Na3In2P3
Bandgap: 1.27 eV

Na8Pb2(Ge2S6)2
Bandgap: 2.43 eV

NaRhO2
Bandgap: 1.8 eV

NaAl(MoO4)2
Bandgap: 4.5 eV

sodium tantalum oxide (NaTaO3)
Bandgap: 4.0 eV

Na2CuSbS3
Bandgap: 1.8 eV